Laboratory data

Na6MnSe4 (P63mc) by measurement -> unit cell a = 9.41 Å, c = 7.273 Å, 25.35 Å³ per atom
LiMn2O4 (Fd-3m) by measurement -> unit cell a = 8.238 Å, 9.98 Å³ per atom
C8H20AuF6N4P (C2/m, 90 K) by measurement -> unit cell a = 12.255 Å, b = 7.216 Å, c = 8.599 Å
HgB2(CN)8 (P-3m1) by measurement -> unit cell a = 7.817 Å, c = 6.017 Å